Measured properties

C5H8O3 (C2/c, 100 K) was studied experimentally, and its unit cell equals a = 11.321 Å, b = 6.851 Å, c = 7.316 Å.

As measured, Tl2SnCl6 (Fm-3m) is found to have a unit cell of a = 9.97 Å, 27.53 Å³ per atom.

As measured, DyTiTaO6 (Pnma) is found to have a unit cell of a = 10.979 Å, b = 7.38 Å, c = 5.211 Å.

As measured, K4Sb2N3O9F7 (Pbcn) is found to have a unit cell of a = 8.613 Å, b = 8.996 Å, c = 19.929 Å, 15.44 Å³ per atom.

C10H4F5O2 (P-1, 203 K) was studied experimentally, and its unit cell equals 11.55 Å³ per atom.

As measured, Ce0.5Nd0.5B6 (Pm-3m, 4.9 K) is found to have a unit cell of a = 4.142 Å.

As measured, In1.8Sn0.2O3 (Ia-3, doped, In2O3-type solid solution) is found to have a unit cell of a = 10.13 Å.

Pr2Ru2O7 (Fd-3m, powder, cubic pyrochlore, 1.5 K) was studied experimentally, and its unit cell equals a = 10.36 Å.